compound & method & value [eV] \\
\hline
Fe3Si (Fm-3m): Effective formation enthalpy of a thermal vacancy in Fe-rich off-stoichiometric Fe3Si (Fe79Si21) in the paramagnetic state, up from 0.74 eV at stoichiometry (positive = energy cost) & experiment & 1.07 \\
NiO (R-3m, film): Approximate height of the N 2p shoulder above the strongest (Ni 3d) valence-band peak of NiO, the same with 6% and 12% of the O replaced by N (positive is towards the gap) & experiment & 1.5 \\
Zn (P63/mmc): Formation energy of a Zn vacancy in zinc, from a trapping-model fit to positron data taken along [10-10] (±0.03 eV; positive means it costs energy to form) & experiment & 0.6 \\
GaSb (F-43m): Approximate ionisation energy of the Te donor state tied to the L valley in GaSb, as depth below the L conduction-band minima (not below the Gamma band edge) & experiment & 0.02 \\
GaSe (P63/mmc, 28 K): Direct band gap at 28 K of GaSe implanted with 1e15 Ge ions per cm2 and then annealed; the unimplanted crystal gave 2.12 eV at 32 K & experiment & 2.113 \\
InP (F-43m): Average thermal activation energy of the deep Ru acceptor in Ru-doped InP, counted downward from the conduction band edge, from Arrhenius plots of current-voltage curves under hole injection (dilute Ru doping) & experiment & 0.52 \\
YVO4 (I41/amd): Drop in the band gap of YVO4 at the transition from the zircon type (I41/amd) to the scheelite type (I41/a) near 7.4 GPa, zircon minus scheelite (positive means that the gap narrows) & experiment & 1.05 \\
GaAgS2 (I-42d, powder): Lowest band gap among AgGaS2-CuGaS2 powders with 20% to 100% of the Ag replaced by Cu (the gap itself, not a shift; it is nearly constant over this range) & experiment & 2.34 \\